PdAuScAl is metallic, so its band gap is 0 eV.

NaAu(IO₃)₄ is known to have a band gap of approximately 2.6 eV.

AuPb₃ is a metal, with no band gap.

For AuZn, the band gap is zero.

CeAuAl₃ is a metallic conductor, and has no band gap.

The conduction band of gold monoselenide (AuSe) lies 0.6 eV above its valence band.

Au₃Cu is a metal, with no band gap.

Au₂Pb has no band gap: it is a metal.

Rb₂Au₂Cd₂S₄ exhibits a band gap of 2.81 eV.

Purple gold (AuAl₂) is a metallic conductor, and has no band gap.